| Material | Band-gap energy (eV) |
|---|---|
| Ga2GeSnSe6 | 1.98 |
| CeNi2Sn2 | 0 |
| SnSe0.8Te0.2 | 0.6 |
| Si0.096Ge0.882Sn0.022 | 0.74 |
| Sn2P2Se6 | 1.73 |
| GeSnS3 | 2.23 |
| Bi12SnO20 | 2.86 |
| ZrNi2Sn | 0 |
| TlGaSnSe4 | 1.95 |
| NaSnAs | 0.65 |